Consider NaSn0.5Mn0.5S2, which has a bandgap of around 0.7 eV. The bandgap of Pb0.8Sn0.2S is 1.22 eV.